CeRu3B2 has a band gap of 0 eV. It is a metal.

CeAuSb2 is metallic, so its band gap is 0 eV.

For CeSF, the band gap is about 2.08 eV.

Take the band gap of CeNbO4 to be around 3.25 eV.